RbCuTeS3
Gap: 1.95 eV

Rb2TiCu2S4
Gap: 2.19 eV

RbSb
Gap: 0.88 eV

RbSnAsS5
Gap: 2.07 eV